Some typical values of the gap are 0 eV for Pd5P2, 0 eV for PRhTa, 1.46 eV for BaCd2P2, 1.6 eV for BaGe7P12, 1.9 eV for GaInP2, 0.05 eV for UFe4P12, 2.1 eV for ZnSiP2, 0 eV for Rh2P, 1.6 eV for NiPS3 and 4.3 eV for BaPS3.